Cs2SnP2Se6
Gap: 2.06 eV

Ag2MnSnS4
Gap: 2.0 eV

CZTSe
Gap: 1.0 eV

Ag2HgSnS4
Gap: 1.38 eV

Sn (white)
Gap: 0 eV

Nb2SnO6
Gap: 2.3 eV

SnS0.1Se0.9
Gap: 0.86 eV

PtSn4
Gap: 0 eV

Li2CoSnS4
Gap: 2.42 eV

tritin tetraoxide
Gap: 2.9 eV